For Ca2BN2Cl, the band gap is 3.99 eV. Al(FeB)2 has no band gap: it is a metal.